Take the bandgap of DyNbO4 to be around 4.93 eV. Gd3Ga5O12's bandgap is around 5.7 eV. What is the bandgap of LaOCuS? It is 3.1 eV. YbAlO3 is known to have a bandgap of 5.0 eV.